The forbidden gap in Sr2GeGa2S6O amounts to around 3.15 eV. The forbidden gap is 5.6 eV in lithium gallium oxide (LiGaO2), against 0.58 eV in Ga0.878In0.122As0.113Sb0.887. With a forbidden gap of approximately 1.44 eV, CuGaSe0.75Te1.25 is a semiconductor. E_g(TlGaSnSe4) = 1.95 eV. Ga5V2 is a metal (E_g = 0 eV). What is the forbidden gap of In0.82Ga0.18As? It is 0.54 eV. Silver gallium diselenide (AgGaSe2) has a 1.8 eV forbidden gap. Dy4GaSbS9 has a 2.58 eV forbidden gap. The forbidden gap in Y4GaSbS9 amounts to around 2.06 eV.